The forbidden gap is 0.65 eV for Ca₃AlSb₃, 1.16 eV for Ge₃₈Sb₈I₈, 4.2 eV for Ba₂ScSbO₆ and 0.2 eV for KHgSb.